{"formula": "Ti (Im-3m): Density of single-phase bcc (beta) titanium from x-ray diffraction at a shock pressure of 82.7 GPa (a hot, shock-compressed state, not cold hydrostatic compression); density rises with pressure", "source": "lab-measured", "value [g/cm3]": 6.636}
{"formula": "Sb2Te3 (R-3m, nanostructure): Density of the rhombohedral phase compressed to 9.8 GPa, from the refined X-ray unit cell", "source": "lab-measured", "value [g/cm3]": 7.639}